Laboratory data

| composition | value [Nb atoms per Zr site], measured |
|---|---|
| ZrZn2 (Fd-3m, polycrystal): Critical fraction x of Zr replaced by Nb in Zr1-xNbxZn2 at which the ferromagnetic Curie temperature and the spontaneous moment fall to zero; samples with more Nb (x = 0.09, 0.12, 0.14) are paramagnetic (uncertainty 0.002) | 0.083 |